| Crystal | Bandgap (eV) |
|---|---|
| Al2Pt | 0 |
| NiPtSi | 0 |